The band gap is 0 eV for CrTa3S6, 1.1 eV for AgTlS2, 0.3 eV for GeV4S8 (F-43m), 2.83 eV for La3AsS5Br2, 0 eV for TmMo6S8 and 0.95 eV for platinum disulphide (PtS2).